Laboratory data

ScF3 (Pm-3m, powder, 290 K) by measurement -> bulk modulus 61 GPa